By experiment, one obtains for LiAl0.77Fe0.23Si2O6 (C2/c, 295 K) a unit cell of a = 9.499 Å, b = 8.44 Å, c = 5.236 Å.

Measurements on BiOF (P4/nmm) yield a unit cell of a = 3.756 Å, c = 6.234 Å, 14.66 Å³ per atom.

By experiment, one obtains for Zn4B6SeO12 (I-43m, 120 K) a unit cell of a = 7.681 Å, 9.85 Å³ per atom.

Measurements on KCr3O8 (C2/m) yield a unit cell of 14.89 Å³ per atom.

By experiment, one obtains for FeF2 (P42/mnm) a unit cell of a = 4.697 Å, c = 3.309 Å, 12.17 Å³ per atom.

Measurements on Sr2LiOsO6 (I4/m, powder, 300 K) yield a unit cell of a = 5.527 Å.

Measurements on Ga2Se3 (F-43m) yield a unit cell of a = 5.41 Å.

By experiment, one obtains for C10H5F (P21/c, 180 K) a unit cell of a = 3.878 Å, b = 5.947 Å, c = 15.8 Å.

Measurements on Be0.08Zn0.92O (P63mc, film) yield a unit cell of a = 3.236 Å.

By experiment, one obtains for C10H16O5 (P1, 200 K) a unit cell of 8.60 Å³ per atom.

By experiment, one obtains for Mg0.993Fe0.007B2 (P6/mmm, 295 K) a unit cell of a = 3.082 Å, c = 3.518 Å.

Measurements on Mo3.06Ir0.94 (Pm-3n, 293 K) yield a unit cell of a = 4.967 Å.

Measurements on GaH5C2SI3 (P21/c, 120 K) yield a unit cell of 21.55 Å³ per atom.

By experiment, one obtains for BaNaCaCe2C4O12F (P63/mmc) a unit cell of a = 5.09 Å, c = 23.102 Å, 11.78 Å³ per atom.

Measurements on Ti0.95Mg0.05O2 (I41/amd, nanostructure) yield a unit cell of a = 3.79 Å, c = 9.46 Å.

Measurements on Ni2MnGe (Fm-3m, L2_1 Heusler, cubic, 300 K) yield a unit cell of a = 5.822 Å.